The band gap is 3.8 eV for Mn0.47Zn0.53SiN2 and 3.67 eV for zinc sulphide.